For La2C3, the band gap is zero. LiLa3SnS7 is a semiconductor with a band gap of 2.4 eV. The band gap of Ge2Ir2La is 0 eV, as it is metallic. For La2NiO4, Eg = 4.0 eV. La3Pt4 has a band gap of 0 eV. It is a metal. La3Rh4Pb13 has no band gap: it is a metal.